Some typical values of the band gap are 2.96 eV for Sr3Ge2O4Se3, 6.3 eV for tristrontium aluminate (Sr3Al2O6), 0 eV for SrNi2As2 and 1.86 eV for SrLaCuS3.